Cobalt diphosphide (CoP2) exhibits a band gap of around 0.34 eV.

For CsPbPSe4, the band gap is about 2.08 eV.

For InAs0.76P0.24, the band gap is 0.61 eV.

BaRh2P2 is a metal, with no band gap.

The accepted value for the band gap of Cd4P2Cl3 is about 2.21 eV.

For K2Ce(PO4)2, the band gap is 2.46 eV.

What is the band gap of SmFe4P12? It has none, as it is a metal.

La6Ni6P17 is metallic, so its band gap is 0 eV.

The band gap is 2.1 eV in GaAs0.4P0.6, against 0.3 eV in P (black).